The band gap of AuGa is 0 eV, as it is metallic.

For Ce3Sb4Au3, E_g = 0.07 eV.

What is the band gap of Au2Pb? It has none, as it is a metal.

Cs3AuP2Se8 is a semiconductor whose band gap is about 2.24 eV.

Gold dialuminide is a metal, with no band gap.

For Au2Bi, the band gap is zero.